SrCuO2 exhibits a band gap of 1.42 eV. The band gap of Na2CuSbS3 is 1.8 eV. The band gap is 3.5 eV in CuYO2, against 0.95 eV in RbCuZrSe3.